Gadolinium stannate (Gd₂Sn₂O₇) is a wide-gap material. Its band gap is about 4.9 eV.

Another example is Ag₂SnSe₃, with a band gap of about 0.81 eV.

Tin(IV) sulfide has a band gap of about 2.2 eV.

Ga₂GeSnSe₆ has a 1.98 eV band gap.